The band gap is 1.7 eV for AgCd2GaSe4, 1.34 eV for Cu0.8Ag0.2In5S8, 2.58 eV for Ba3Sc2Ag2Se2O5, 1.5 eV for Ag0.65Bi0.45I2, 0 eV for ScAlAu2, 2.2 eV for Al0.66In1.34Se3, 0 eV for Au5Al2, 0 eV for AlLa3, 0 eV for SrAlSi and 4.63 eV for CaAl2S4.